The forbidden gap is 2.95 eV for Cs3Sb0.26Bi1.74Cl9, 2.12 eV for CsZnAgS2, 1.46 eV for CuGa0.75In0.25Se2, 2.35 eV for Rb1.54Cu0.77Ti7.23O16, 2.7 eV for Sr2ZnCu2(SO)2, 1.7 eV for Eu2CuO4, 3.2 eV for Cu2PHO5, 3.08 eV for Ti0.99Cu0.01O2, 1.63 eV for Ba(CuSe)2 and 2.29 eV for Sr2InO3CuS.